Measured properties

formula & method & linear thermal expansion coefficient [10⁻⁶/K] \\
\hline
Zr2SC (P63/mmc, polycrystal, along c, 295 to 873 K) & experiment & 8.04 \\
PbSO4 (Pnma, along a, 300 K) & experiment & 19.3 \\